BiOCl
Band-gap energy: 3.22 eV

Cu₆PS₅Cl
Band-gap energy: 2.22 eV

Hg₃S₂Cl₂
Band-gap energy: 2.56 eV

SnCl₂
Band-gap energy: 3.9 eV